Reported measurements

[measured] LaMn2Ge2 (I4/mmm, powder, ThCr2Si2-type tetragonal, 300 K): unit cell = a = 4.2 Å, c = 10.98 Å
[measured] Mo (Im-3m): unit cell = a = 3.15 Å, 15.6 Å³ per atom
[measured] ThGa2 (P6/mmm): unit cell = a = 4.25 Å, c = 4.25 Å, 22.2 Å³ per atom
[measured] YbPdIn4 (Cmcm): unit cell = c = 7.47 Å
[measured] NaMnP2O7 (P-1): unit cell = 12.2 Å³ per atom
[measured] TmZrSb (I4/mmm, powder): unit cell = a = 4.17 Å
[measured] ThSb (Fm-3m): unit cell = a = 6.32 Å, 31.5 Å³ per atom
[measured] CsSnBr3 (P4/mbm, powder, 270 K): unit cell = a = 8.18 Å, c = 5.82 Å
[measured] Ni1.0Co1.0P (P-62m): unit cell = a = 5.85 Å
[measured] Na2GeO3 (Cmc21): unit cell = a = 10.85 Å, b = 6.22 Å, c = 4.92 Å, 13.8 Å³ per atom
[measured] Zr1.03Se2 (P-3m1): unit cell = a = 3.77 Å, c = 6.12 Å
[measured] BiCuOS (P4/nmm, powder, tetragonal ZrSiCuAs type): unit cell = a = 3.87 Å, c = 8.56 Å
[measured] Cu2CoGeSe4 (F222, 295 K): unit cell = a = 5.6 Å, b = 5.58 Å, c = 5.5 Å
[measured] UAl3C3 (P63/mmc): unit cell = a = 3.39 Å, c = 17.39 Å
[measured] GeBr4 (Pa-3, 213 K): unit cell = a = 11.17 Å, 34.9 Å³ per atom
[measured] Ru0.497Rh0.503 (P63/mmc): unit cell = a = 2.71 Å, c = 4.3 Å
[measured] Sr0.96Y0.04TiO3 (Pm-3m): unit cell = a = 3.9 Å
[measured] NaNbO3 (Pbcm): unit cell = a = 5.5 Å, b = 5.56 Å, c = 15.54 Å, 11.9 Å³ per atom
[measured] Ni0.85Fe0.15O (Fm-3m, film): unit cell = a = 4.17 Å
[measured] HoIr2 (Fd-3m): unit cell = a = 7.49 Å, 17.5 Å³ per atom
[measured] SrCO3 (Pnma, powder): unit cell = a = 6.02 Å
[measured] NiH12(N3O2)2 (C2/m, 295 K): unit cell = a = 10.63 Å, b = 6.89 Å, c = 5.97 Å
[measured] SnBi6Te10 (R-3m, powder, 300 K): unit cell = a = 4.39 Å, c = 102.44 Å
[measured] Li2Ti6O13 (C2/m, powder): unit cell = a = 15.31 Å, b = 3.75 Å, c = 9.14 Å
[measured] BaNaBO3 (C2/m): unit cell = a = 9.56 Å, b = 5.56 Å, c = 6.17 Å
[measured] Co2P3H3PbO9 (R3m, 293 K): unit cell = a = 5.31 Å, c = 25.49 Å, 11.5 Å³ per atom
[measured] Co1.2Mn1.8Ga (F-43m): unit cell = a = 5.84 Å
[measured] Na5H13C4P2O16 (C2/c): unit cell = 10.1 Å³ per atom
[measured] Al0.88Cu0.94Fe0.18 (Pm-3m, 299 K): unit cell = a = 2.94 Å
[measured] PrFeAsO (P4/nmm, powder, 293 K): unit cell = a = 3.99 Å, c = 8.6 Å
[measured] K2Sr(SeO4)2 (R-3m, powder, 298 K): unit cell = a = 5.68 Å, c = 21.11 Å
[measured] NH4MoIO6 (Pna21, 296 K): unit cell = a = 7.79 Å, b = 10.22 Å, c = 7.34 Å, 11.2 Å³ per atom